Some typical values of the bandgap are 0 eV for LaRh3 and 0 eV for LaAgSb2.